What is the energy gap of NiBr2? It is around 3.5 eV.

It takes 3.34 eV to lift an electron across the energy gap of NiAl2O4.

What is the energy gap of Ni3S2? It has none, as it is a metal.

NiC2(SN)2 is known to have an energy gap of approximately 2.5 eV.

Ba2NiWO6 is a wide-gap material with an energy gap of 3.2 eV.

ThNi2B2C is metallic, so its energy gap is 0 eV.